Reported measurements

| compound | value [muB per Cu atom], measured |
|---|---|
| Fe (Im-3m): Slope of the mean saturation moment per atom with Cu atomic fraction in iron-rich bcc Fe-Cu solid solutions, i.e. the change in total moment for each Fe atom replaced by Cu (negative: the moment falls, close to simple dilution) | -2 |